The band gap in CrFeO3 amounts to 1.67 eV.

How wide is the band gap in TaFeSb? It's around 0.53 eV.

Iron ditelluride possesses a band gap of approximately 0.92 eV.

BaCsFe4As4 is a metallic conductor, and has no band gap.